Laboratory data

Experiments find that Cu9S5 (R-3m) has a unit cell of a = 3.93 Å, c = 48.14 Å, 15.33 Å³ per atom. Experiment gives CaH8Cl2O4 (P21/c) a unit cell of 11.77 Å³ per atom. Experiment gives BaZnF4 (Cmc21, 50 K) a unit cell of a = 4.19 Å, b = 14.518 Å, c = 5.836 Å, 14.79 Å³ per atom. Experiment gives H3C4NF2 (Pbca, 120 K) a unit cell of a = 5.551 Å, b = 11.017 Å, c = 13.597 Å, 10.40 Å³ per atom.